Consider As0.41P0.59, which has a band gap of 0.19 eV. Another example is As, with a band gap of 0.3 eV. The band gap of SrRbFe₄As₄ is 0 eV, as it is metallic. KTiAsO₅ is characterized by a band gap of approximately 3.29 eV.